Tb4GaSbS9 is characterized by a band gap of approximately 2.44 eV.

Na2CuSbS3 is a semiconductor whose band gap is approximately 1.8 eV.

Ca2Sb2O7 is a wide-gap material. Its band gap is around 4.02 eV.

Ag5SbS4 has a 1.6 eV band gap.

Ag3SbS3 is a semiconductor whose band gap is around 1.8 eV.

LaSb is metallic, so its band gap is 0 eV.